TlBr is a semiconductor with a band gap of 2.68 eV. The accepted value for the band gap of TlPb₂Br₃I₂ is approximately 2.53 eV. The band gap of Tl₂S is approximately 1.2 eV. For TlCl, the band gap is approximately 3.2 eV. What is the band gap of TlGaS₂? It is 2.45 eV. The conduction band of Tl₃Bi₃(PS₄)₄ lies 1.88 eV above its valence band. Nb₃Tl is a metal, with no band gap. Take the band gap of CdTl₂Se₄ to be around 0.84 eV. UTl₃ is a metal ($E_g$ = 0 eV). The accepted value for the band gap of TlTaS₃ is 0.78 eV.